Take the band gap of Ti0.995Cu0.005O2 to be approximately 3.17 eV. With a band gap of 3.6 eV, KTa0.5Nb0.5O3 is a wide-gap material.